Bandgap
- RbCaF3: 10.9 eV
- RbPb2Br5: 3.51 eV
- RbBiS2: 1.36 eV
- RbBiGeS4: 2.23 eV
- RbAuCl4: 2.37 eV
- Rb2CuCl2Br2: 1.88 eV